Table 8. Band gap of some solids
Material	E_g (eV)
Fe2TiO4	2.12
KBiFe2O5	1.6
Cs2NaFeCl6	2.07
GeFe2O4	2.3
Ca2FeOsO6	1.2
NaFe(WO4)2	2.3
Fe2B2O5	3.6
Tm(FeGe)2	0
FeGeU	0
YbFe4Sb12	0